Values from experiment

TaSe2 (R3m, 4-layer polytype): Lattice constant a of the four-layer trigonal-prismatic 4Hc polytype of TaSe2 (P63mc), the stacking that replaces 3R (R3m); the value itself, not a difference by measurement -> value 3.436 A
C5H12O4 (I-4): Lattice constant a of tetragonal (I-4) pentaerythritol under a pressure of 1.15 GPa, down from 6.0752 A at 0.1 MPa and 291 K by measurement -> value 6.017 A
LaNbO4 (C2/c, powder, 293 K): Shorter tetrahedral (Nb,Sb)-O2 bond length, averaged over Nb and Sb on their shared site, in monoclinic LaNbO4 with 10% of Nb replaced by Sb, at 20 °C by measurement -> value 1.8543 A
TaSe2 (R3m, powder, 3 K): Lattice constant c of trigonal-prismatic 2H TaSe2 at 3 K; the value itself for two layers (6.326 A per layer), against 19.12068 A for three layers (6.374 A per layer) in 3R (R3m) at 3 K in the same study, so the layer spacing shrinks from 3R to 2H by measurement -> value 12.652 A
BiI (C2/m, 300 K): Lattice constant b (chain axis) of alpha-Bi4I4 (C2/m, double-layer stacking) at 300 K; almost unchanged, 4.4288 A, in beta-Bi4I4 (C2/m, single-layer stacking) at 310 K by measurement -> value 4.4304 A
Sb4Cl2O5 (P21/c, 293 K): Sb-Br distance when all Cl is replaced by Br (isostructural end member Sb4O5Br2, not a dilute dopant), longer than the Sb-Cl distance of 2.94 Å in Sb4O5Cl2 by measurement -> value 3.004 A
MgF2 (P42/mnm): Lattice constant c at ambient conditions of the alpha-PbO2-type (Pbcn) phase made from rutile-type MgF2 at high pressure and temperature by measurement -> value 5.048 A
Nb3Sn (Pm-3n, polycrystal): Distance from a Ta dopant on the Nb site to its 2 nearest Nb neighbours along the chain, in Nb3Sn with 2.37 at.% Ta and 25.2 at.% Sn (Nb-Nb in undoped Nb3Sn by the same method: 2.645 Å) by measurement -> value 2.68 A